Band-gap energy
- Rb6Ta4S25: 2.35 eV
- Ta2C: 0 eV